The gap is 2.32 eV for Cu2EuGeS4 and 2.14 eV for NbCu3Se4.